- Rb2S (Fm-3m): unit cell (experimental) a = 7.65 Å
- Cs3Cu2Bi5S10 (Pnnm): unit cell (experimental) a = 15.041 Å, b = 17.994 Å, c = 4.097 Å, 27.72 Å³ per atom
- SnSe1.99Cl0.01 (P-3m1): unit cell (experimental) a = 3.811 Å, c = 6.134 Å
- NaAlGe (P4/nmm, anti-PbFCl type, tetragonal): unit cell (experimental) a = 4.163 Å, c = 7.415 Å